Laboratory data

composition & method & band gap [eV] \\
\hline
CdAg2GeS4 (Pna21, UV/vis/NIR diffuse reflectance) & experiment & 2.32 \\
CuAl0.4Ga0.6Te2 (I-42d, optical absorption) & experiment & 1.56 \\
LaZnAsO (P4/nmm, tetragonal ZrCuSiAs-type, quoted from earlier work) & experiment & 1.5 \\
Cu2OSeO3 (P213, cubic chiral, spectroscopic ellipsometry, 15 K) & experiment & 2.5 \\